| Material | Eg (eV) |
|---|---|
| CeRhAl₄Si₂ | 0 |
| K₄Ce₂Ta₁₀O₃₀ | 2.3 |
| CeOs₂ | 0 |
| Ce₅Rh₄ | 0 |